Table 9. Band gap of some solids
Material	$E_g$ (eV)
Li2Ti6O13	3.52
Li3CuO3	0.88
Li2MnSn3S8	1.28
Li0.5Zn0.5Ge1.5Ga0.5N3	3.27
Li4MgGe2S7	4.12
Li0.6Ag0.4GaS2	3.4
Li2MnSnSe4	2.03
LiIO3	4.37
LiMgP0.83V0.17O4	3.9
Li5GaSe4	3.2